Cu3DyS3
Bandgap: 1.6 eV

Cu3Sn
Bandgap: 0 eV

copper indium ditelluride
Bandgap: 0.95 eV

YbCu2Ge2
Bandgap: 0 eV